The conduction band of Na6ZnS4 lies about 3.47 eV above its valence band.

NaCu5S3 exhibits a bandgap of 0.49 eV.

$E_g$(sodium chloride) = 8.7 eV.

Na2CuSbS3 is a semiconductor. Its bandgap is 1.8 eV.

Going from sodium iridate to Cs2NaVCl6, the bandgap rises from 0.42 eV to 2.64 eV.

NaBi(WO4)2's bandgap is 3.47 eV.

Consider sodium tetrathiostannate, which has a bandgap of about 3.25 eV.

NaK3Sn3Se8 is a semiconductor. Its bandgap is about 2.2 eV.

NaV2O5 is a semiconductor whose bandgap is about 0.9 eV.